Consider CdSe0.4Te0.6, which has a band gap of 1.4 eV. Rb₂Te exhibits a band gap of about 3.3 eV. The conduction band of Sn1.03Te lies approximately 0.21 eV above its valence band. For NbTe₄, the band gap is zero. Hg₃Te₂UCl₆ has a wider band gap (2.6 eV) than NdCuTeO (2.26 eV).